For RuSb₂Te, the band gap is 1.2 eV.

The band gap of NbRuB is 0 eV, as it is metallic.

RuS1.90 is a semiconductor whose band gap is 1.25 eV.

Cr₅Ru₃ is a metal, with no band gap.